K2ZnS2 (Eg = 3.9 eV) is a wide-gap material.

Another example is KBiSe2 (alloy), with a bandgap of 0.84 eV.